Values from experiment

When LaCu4 (I-4m2) is measured, the unit cell is a = 8.904 Å, c = 19.21 Å, 16.92 Å³ per atom.

When H10PtC6Br2N2 (P21/c, 190 K) is measured, the unit cell is 12.18 Å³ per atom.

When Ni2P2O7 (P21/c) is measured, the unit cell is 10.42 Å³ per atom.

When Cs2SiF6 (Fm-3m) is measured, the unit cell is a = 8.89 Å, 19.52 Å³ per atom.